The band gap in Ga0.4In1.6Se3 amounts to 2.04 eV.

La2Co2Se2O3 is a semiconductor. Its band gap is 1.4 eV.

E_g(Gd4Ti(SeO)4) = 0.38 eV.

Cu2CdGeS3.2Se0.8 is a semiconductor whose band gap is 1.88 eV.

It takes approximately 1.82 eV to lift an electron across the band gap of CuGa3Se5.

What is the band gap of Ba2As2Se5? It is 1.45 eV.